composition & method & order-disorder temperature [K] \\
\hline
Ni3Pt (Pm-3m) & experiment & 853 \\